Cd(InTe2)2 is a semiconductor with a bandgap of around 1.15 eV.

Take the bandgap of zinc indium selenide to be 1.82 eV.

The bandgap of InSbSe3 is approximately 1.1 eV.

LaIn4Au2 has no bandgap: it is a metal.

Ag0.5In0.5ZnS2 possesses a bandgap of approximately 1.95 eV.

InSn is a metallic conductor, and has no bandgap.